CeRuSi3 is a metallic conductor, and has no band gap. PuRu2 has a band gap of 0 eV. It is a metal.